Table 3. Bandgap of some solids
Material	$E_g$ (eV)
Ta2Re3	0
tantalum monoboride	0
TaIrGe	1.64
La3TaO7	4.6
RbTaGeS5	1.92
RbWTaO6	3.8
tantalum(V) oxide	4.0
TaCuS3	1.24
tantalum disilicide	0
LiNb0.3Ta0.7O3	4.09